For Li2PbGeS4, the energy gap is 2.41 eV.

Take the energy gap of Li0.016Ni0.984O to be 3.85 eV.

Li2MnSn3S8 is a semiconductor. Its energy gap is 1.28 eV.

Li3InP2 and trilithium nitride (Li3N) have energy gaps of 1.99 and 2.2 eV, respectively.

Lithium indium sulfide has a 3.57 eV energy gap.